Ba2InO3F is a wide-gap material with a band gap of around 4.28 eV.

The conduction band of Zn(OH)F lies approximately 3.6 eV above its valence band.

The band gap of BiOF (3.6 eV) is narrower than that of Sr2ScO3F (5.38 eV).

For TiOF2, the band gap is approximately 2.97 eV.

Sn3PO5F is a wide-gap material. Its band gap is 3.62 eV.